| Compound | $E_g$ (eV) |
|---|---|
| C₂₆H₁₆ | 1.4 |
| Ta₄AlC₃ | 0 |
| C₆H₆ | 8.0 |
| Cu(NCS)₂ | 1.3 |
| CuSCN | 3.5 |
| C (diamond) | 5.47 |
| YC₂ | 0 |
| Ti₂GeC | 0 |
| BC₂N | 2.0 |
| C₄H₁₉Cs₁₉Hg₇N₄Se₁₉ | 2.1 |